Laboratory data

[measured] Ag (Fm-3m): Linear term in the rise of fcc Ag's linear thermal expansion coefficient (10-65 °C) with In content, in the fit (18.73 + 0.02042 w + 0.003576 w^2) x 1e-6/K, with w in wt% In (positive: In raises the expansion): value = 0.02042 1e-6 1/K per wt% In